For CsEuAsS₃, $E_g$ = 2.0 eV. The conduction band of Eu(ZnAs)₂ lies about 1.12 eV above its valence band.